The band gap in Cd0.9Be0.1Te amounts to about 1.72 eV. Eg(Ag₂Te) = 0.06 eV. For ZrTe₃, the band gap is zero. The band gap of Mo₃Tc is 0 eV, as it is metallic. Tc₂Zr is a metallic conductor, and has no band gap. Another example is TbO₂, with a band gap of around 2.0 eV.